Niobium dioxide fluoride (NbO₂F) exhibits a band gap of approximately 3.2 eV. It takes around 4.1 eV to lift an electron across the band gap of barium metatantalate. BaLa₄Ti₄O₁₅ possesses a band gap of 3.85 eV. Zn0.76Ga0.24N0.24O0.76 is known to have a band gap of 2.83 eV. Mercury monoxide (HgO) has a band gap of 2.2 eV. C₈H₂₂N₂OBi₂I₈ is a semiconductor whose band gap is around 1.91 eV.